PbBi2O6 has a 1.92 eV bandgap.

The valence and conduction bands of Cs2NaBiCl6 are separated by about 3.42 eV.